| Crystal | Gap (eV) |
|---|---|
| BaGe2 | 1.0 |
| BaSe3 | 1.6 |
| BaCrO4 | 2.63 |
| BaHgSnSe4 | 1.98 |
| Ba3S(GeOS3) | 3.63 |
| Ba3LaNb3O12 | 4.07 |
| BaScCuS3 | 2.06 |
| Ba1.724H2.447Cl | 3.1 |
| BaTiS3 | 0.3 |
| Be22Mo | 0 |